[measured] Au (Fm-3m, film, 295 K): work function = 5.1 eV
[measured] C (P63/mmc, few layer, 2 layers, bilayer graphene, 300 K): work function = 4.7 eV
[measured] La0.8Sr0.2B6 (Pm-3m): work function = 2.6 eV
[measured] Si (Fd-3m, surface, diamond): work function = 4.8 eV
[measured] Na (Im-3m, film, 40.8 nm, 80 K): work function = 2.4 eV
[measured] P0.988Sb0.012 (Cmce, doped, orthorhombic black phosphorus): work function = 4.2 eV
[measured] HfSe2 (P-3m1, film, (001) face): work function = 5.5 eV
[measured] Au (Fm-3m, surface, fcc): work function = 5.1 eV
[measured] TiO2 (P42/mnm, (110) face): work function = 5.5 eV
[measured] Tl (P63/mmc, polycrystal): work function = 3.8 eV
[measured] Bi2Te3 (R-3m, surface, (0001) face, 300 K): work function = 5.2 eV
[measured] TlBi0.4Sb0.6Te2 (R-3m, surface, (001) face, 300 K): work function = 4.8 eV